Measured properties

According to lab measurements, SiC (P63mc, 6-layer polytype, at 589.3 nm, in the basal plane) has a refractive index of 2.65.
According to lab measurements, PbCrO4 (P21/c, at 671 nm, greatest principal value) has a refractive index of 2.66.
In the laboratory, MgScAlO4 (R-3m, at 1690 nm, along c) shows a refractive index of 1.7489.
According to lab measurements, Al2SiO5 (Pnma, at 589 nm, greatest principal value) has a refractive index of 1.68.